Li2MgSnSe4 has a wider forbidden gap (2.62 eV) than Na2Ga2SnS6 (2.29 eV). The valence and conduction bands of K2Ag2SnS4 are separated by 2.66 eV. SrSnP is a metallic conductor, and has no forbidden gap.